The accepted value for the band gap of Ge₈Sb₂Te₁₁ is around 0.58 eV. The band gap is 1.5 eV in Pb₅Sb₈S₁₇, against 1.3 eV in NaSbSe₂. The conduction band of Cs3Bi1.6Sb0.4Br9 lies approximately 2.52 eV above its valence band. Ga0.2In0.8Sb's band gap is 0.23 eV. What is the band gap of SrPt₂Sb₂? It has none, as it is a metal. The band gap in Cs3Bi0.4Sb1.6Br9 amounts to 2.47 eV. La₄FeSb₂S₁₀ exhibits a band gap of 1.0 eV. It takes around 4.7 eV to lift an electron across the band gap of Ca₂GdSbO₆. BaSbPt has no band gap: it is a metal.